Li4MgGe2S7 is characterized by a band gap of 4.12 eV.

The band gap in LiNb0.3Ta0.7O3 amounts to approximately 4.09 eV.